Sc2S3 is known to have a band gap of 2.8 eV. The band gap of ScPd2Sn is 0 eV, as it is metallic.